PdSbTe has no band gap: it is a metal. The band gap of PbTe0.55Se0.35S0.1 is 0.32 eV. CsInTe2 exhibits a band gap of 2.16 eV. Pb0.94Sn0.06Se0.94Te0.06 is a narrow-gap material with a band gap of 0.16 eV. Tl2TeI6 is known to have a band gap of about 1.47 eV. With a band gap of 0.2 eV, Bi2Te1.5S1.5 is a narrow-gap material.